Eu(ZnAs)2 is a semiconductor whose band gap is around 1.12 eV.

ErCrO3 has a band gap of about 3.28 eV.

The valence and conduction bands of Er2S3 are separated by approximately 2.58 eV.

LaErS3 (E_g = 1.6 eV) is a semiconductor.